Reported measurements

Researchers measured Al2Ru (Fddd) and found that its unit cell is b = 8.015 Å. When Sc0.4Al0.6N (P63mc, 28 nm) is measured, the unit cell is c = 4.89 Å.